YGeAu is a metal, with no band gap.

ScAu is metallic, so its band gap is 0 eV.

For AuZn3, the band gap is zero.

For AuPb2, the band gap is zero.